Hg3Bi2S2Cl8 is known to have a band gap of 3.26 eV.

Sm2Mn3Sb4S12 ($E_g$ = 1.5 eV) is a semiconductor.

With a band gap of about 2.8 eV, Cu2SrGeS4 is a semiconductor.

CdEr2S4's band gap is around 1.8 eV.

For CsBiGeS4, the band gap is 2.28 eV.

The accepted value for the band gap of Cu2CdSiS4 is around 2.45 eV.

LaS0.108Se0.892F ($E_g$ = 2.23 eV) is a semiconductor.

The band gap is 2.43 eV in Tm2S3, against 2.2 eV in Tl4SiS4.

In2S3 is a semiconductor. Its band gap is about 2.0 eV.